It takes 2.71 eV to lift an electron across the band gap of Na₂ZnSn₂S₆. The conduction band of Cs2SnI5.28Br0.72 lies 1.29 eV above its valence band.